The forbidden gap is 3.89 eV for Li0.062Ni0.938O and 3.75 eV for Li2SrGeS4.